Measured properties

Si2N2O (Cmc21, powder): Linear compressibility along a (the 8.85 A axis of Cmc21), -(1/a) da/dP, averaged over hydrostatic pressures from 0 to 23 kbar; positive means the axis shortens (uncertainty 2 in the same unit) by measurement -> value 21 1e-5 1/kbar
Si2N2O (Cmc21, powder): Volume compressibility, -(1/V) dV/dP, averaged over hydrostatic pressures from 0 to 23 kbar; positive means the cell shrinks (uncertainty 4 in the same unit) by measurement -> value 79 1e-5 1/kbar